Sb (R-3m, 300 K): Quadratic coefficient b in ω = 110 - 2.4 P + b P^2 (cm-1, P in GPa) for the Eg Raman mode under hydrostatic pressure up to about 8 GPa (uncertainty 0.07); negative means the softening accelerates | experimental | value -0.1 cm-1/GPa^2
Be (P63/mmc, polycrystal, 295 K): Quadratic pressure coefficient of the Raman-active E2g (zone-centre TO) phonon frequency of hcp Be at room temperature: the P^2 coefficient of the fit E = 459 + 2.806 P - 0.011 P^2 (E in cm-1, P in GPa) to data up to about 80 GPa; negative means the stiffening slows as pressure rises; uncertainty 0.001 | experimental | value -0.011 cm-1/GPa^2